The bandgap of silver oxide is 1.2 eV.

GaCuO2 (Pna21) exhibits a bandgap of around 1.47 eV.

How wide is the bandgap in Ca3Fe2Cl2O5? It's 2.08 eV.

With a bandgap of 7.6 eV, strontium hexaluminate (SrAl12O19) is an insulator.